What is the bandgap of CrSb? It has none, as it is a metal. ZnSb2O6 exhibits a bandgap of 3.38 eV.